The band gap is 1.15 eV for ZnGeAs₂ and 5.79 eV for RbZn₂BBr₂O₃.